Table 6. Band gap of some solids
Material	$E_g$ (eV)
Cd2NF	2.48
Ba2InO3F	4.28
barium difluoride	10.59
zinc difluoride	7.0
Ba2SnSe3F2	2.49
zinc hydroxide fluoride	3.6
Er2Fe3Si5	0
lithium iron(III) pyrophosphate (LiFeP2O7)	2.58
BiFeWO6	2.35
YbFe4Sb12	0